Mercury gallium sulfide (HgGa2S4) is a semiconductor. Its gap is 2.84 eV.

E_g(C4H19Cs19Hg7N4Se19) = 2.1 eV.

SrHgGeSe4 has a 2.42 eV gap.

In0.4Ga1.6HgSe4 is characterized by a gap of about 1.99 eV.

HgEuSnS4 is a semiconductor whose gap is about 2.14 eV.

Another example is Cs2HgSn3Se8, with a gap of 1.96 eV.